The bandgap of ScCuCa0.01O2 is approximately 3.91 eV. What is the bandgap of ScPdSi? It has none, as it is a metal. What is the bandgap of Sc3FeC4? It has none, as it is a metal. What is the bandgap of BaSr2Sc2Cu2S2O5? It is about 3.21 eV. Sr3Sc2Ag2Se2O5 is characterized by a bandgap of about 2.4 eV. The valence and conduction bands of scandium orthovanadate (ScVO4) are separated by 3.49 eV. Take the bandgap of scandium phosphide to be 1.1 eV. ScV0.4P0.6O4 is a wide-gap material whose bandgap is 3.61 eV. RhSc is metallic, so its bandgap is 0 eV. E_g(ZnSc2S2.8Se1.2) = 1.83 eV.